Values from experiment

Researchers measured LiIrF6 (R-3, powder, 299 K) and found that its unit cell is a = 5.061 Å, c = 13.626 Å.

Researchers measured C14H18CoN2O5 (P1, 296 K) and found that its unit cell is 10.40 Å³ per atom.

Researchers measured TaNbVCrSe8 (P-3m1) and found that its unit cell is a = 3.484 Å, c = 6.107 Å.

When Zn0.99Ga0.01O (P63mc, doped, wurtzite) is measured, the unit cell is c = 5.206 Å.

Researchers measured GdCrO3 (Pnma, powder) and found that its unit cell is a = 5.526 Å, b = 7.606 Å, c = 5.314 Å.

When Pb3Fe2WO9 (Pm-3m, powder, cubic perovskite, simple subcell, 295 K) is measured, the unit cell is a = 3.979 Å.

When Zr2TiAl (Fm-3m) is measured, the unit cell is a = 6.842 Å.

When C6H4F6IN (P-1, 90 K) is measured, the unit cell is 12.85 Å³ per atom.

Researchers measured C3H6O3N2 (P21/c, 30 K) and found that its unit cell is 9.60 Å³ per atom.

When MgU2Cr2O23 (Cmcm, 296 K) is measured, the unit cell is a = 7.17 Å, b = 19.018 Å, c = 16.588 Å, 20.19 Å³ per atom.

When SnPd3 (Pm-3m) is measured, the unit cell is a = 3.967 Å, 15.61 Å³ per atom.

When WSi2 (I4/mmm, alpha, tetragonal MoSi2-type, 100 K) is measured, the unit cell is a = 3.213 Å, c = 7.83 Å.